As measured, YCrO4 (I41/amd, give or take 0.9, at room temperature, by high-pressure x-ray diffraction, on a powder) is found to have a pressure derivative of the bulk modulus of 4.7.

As measured, Hf (P63/mmc, by high-pressure x-ray diffraction) is found to have a pressure derivative of the bulk modulus of 3.29.

As measured, CeIn7Pt2 (I4/mmm, at 293 K, by x-ray diffraction under pressure, on a powder) is found to have a pressure derivative of the bulk modulus of 5.8.

As measured, GdMnO3 (Pnma, at room temperature, by x-ray diffraction under pressure, on a powder) is found to have a pressure derivative of the bulk modulus of 3.01.